The gap is 0 eV for Cu, 2.0 eV for Sr2Cu(ClO)2, 1.88 eV for Sr2InO3CuSe and 1.55 eV for CsCe2CuSe4.